Yb2AlSi2 is a metal, with no band gap.

For SrAlSi, the band gap is zero.

The valence and conduction bands of Ru2Si3 (orthorhombic) are separated by 1.08 eV.

The band gap of Sr2SiS4 is 4.35 eV.

Ce2Ni3Si5 has no band gap: it is a metal.

What is the band gap of ZrSiS? It has none, as it is a metal.